The band gap of Rb is 0 eV, as it is metallic.

RbTiPO5 exhibits a band gap of around 3.35 eV.

Another example is Rb7NbAs4, with a band gap of approximately 1.8 eV.

What is the band gap of Rb2LiVO4? It is 3.8 eV.